Table 6. Bandgap of some solids
Material	Eg (eV)
Zn₃P₂	1.5
RbPbPSe₄	2.07
Li₄P₂S₆	3.74
LiFeP₂O₇	2.58
ZnPS₃	3.4
Li₃PO₄	8.0
BaPS₃	4.3
AgBi(PS₃)₂	1.7
Co(SiP)₃	1.46
CeFe₄P₁₂	0.13